OsSbS (Eg = 1.2 eV) is a semiconductor. Eg(Tl4Sn5S12) = 1.51 eV. The energy gap in Cu2HgSnS4 amounts to 0.9 eV. Another example is Rb4GeP4S12, with an energy gap of around 3.0 eV. Cu2BaSnS4 (Eg = 1.95 eV) is a semiconductor. The energy gap in LaSO amounts to around 2.56 eV.